PbBiO2Cl
Gap: 2.55 eV

lithium peroxide
Gap: 3.0 eV

terbium chromite
Gap: 3.27 eV

ScCuCa0.01O2
Gap: 3.91 eV